Laboratory data

- HoGa2 (P6/mmm, below 6.5 K, by neutron diffraction, on a powder): direction of the moments (measured) along a
- USbTe (P4/nmm, at 2 K, by magnetisation, on a single crystal): direction of the moments (measured) along c
- UPt2Si2 (P4/nmm, tilted by up to 20° by a charge-density wave, at 2.3 K, by polarised neutron diffraction, on a single crystal): direction of the moments (measured) along c
- ErAl3 (R-3m, at 0.4 K, by magnetisation measurements, on a single crystal): direction of the moments (measured) along c
- GdCo2Si2 (I4/mmm, of the Gd moments, by Mössbauer spectroscopy, for Gd): direction of the moments (measured) in the basal plane
- Fe2O4Y (R-3m, by magnetisation measurements, on a single crystal): direction of the moments (measured) perpendicular to the layers
- PuAs (Fm-3m, by neutron diffraction, on a single crystal): direction of the moments (measured) along [001]
- Sr2CuO3 (Immm, parallel to the Cu–O chains, by neutron diffraction, on a single crystal): direction of the moments (measured) along the 3.9 Å axis
- EuIrAl4Si2 (P4/mmm, at 1.8 K, from magnetisation curves, on a single crystal): direction of the moments (measured) along c
- Nd2Mo2O7 (Fd-3m, of the Mo moments, with the Nd moments nearly along their local ⟨111⟩ axes, at 1.6 K, by neutron diffraction, on a single crystal, for Mo): direction of the moments (measured) nearly along [001]
- NiBr2 (R-3m, by neutron diffraction): direction of the moments (measured) in the basal plane
- TbCo2Si2 (I4/mmm, of the Tb moments, for Tb): direction of the moments (measured) along c
- ZnV2O4 (Fd-3m, the short axis of a slight tetragonal distortion, at 1.8 K, by neutron diffraction, on a powder): direction of the moments (measured) along [001]
- TbScO3 (Pnma, at 2 K, by angle-dependent magnetisation, on a single crystal): direction of the moments (measured) perpendicular to the 7.92 Å axis, at ±48° to the 5.47 Å axis
- MnPt (P4/mmm, by neutron diffraction, on a powder): direction of the moments (measured) along c
- As2PdO6 (P-31m, at 5 K, by neutron diffraction, on a powder): direction of the moments (measured) in the basal plane
- MnCuSb (F-43m, at 4 K, by neutron diffraction, on a powder and a single crystal): direction of the moments (measured) about 11° from [111]
- Ge2Ni2Tb (I4/mmm, of the Tb moments, for Tb): direction of the moments (measured) along c
- TbZn (Pm-3m, at a low temperature): direction of the moments (measured) along [110]
- UPt3 (P63/mmc, by neutron diffraction): direction of the moments (measured) along a*, in the basal plane
- CeAuAl3 (I4mm, by neutron diffraction): direction of the moments (measured) in the basal plane
- CrBiO3 (C2/c, at 1.5 K, by neutron diffraction, on a powder): direction of the moments (measured) perpendicular to the 5.5 Å axis
- EuCd2P2 (P-3m1, below 10.9 K, from the magnetic susceptibility, on a single crystal): direction of the moments (measured) in the basal plane
- Sr2FeClO3 (P4/nmm, at 4 K, by neutron diffraction, on a powder): direction of the moments (measured) in the basal plane